For Tl2SnS3, E_g = 1.44 eV.

For cadmium thiochromite (CdCr2S4), E_g = 1.6 eV.

E_g(Sr2ZnCu2(SO)2) = 2.7 eV.

Mn2Ga2S5 is characterized by an energy gap of 1.58 eV.